The accepted value for the band gap of SnS1.4Se0.6 is about 1.65 eV.

What is the band gap of CuLaPbS3? It is approximately 1.5 eV.

Ag2S (monoclinic) is a semiconductor whose band gap is approximately 1.0 eV.

What is the band gap of Cs2SnS14? It is approximately 2.44 eV.